The conduction band of SrNdCuS3 lies around 1.94 eV above its valence band.

How wide is the band gap in Ba5Nb4O15? It's approximately 3.8 eV.

NbBe2 has no band gap: it is a metal.

CuNbO3 (monoclinic) has a band gap of about 2.0 eV.

Cs2Nb4O11 exhibits a band gap of 3.7 eV.

Another example is LiBi4Nb3O14, with a band gap of approximately 3.0 eV.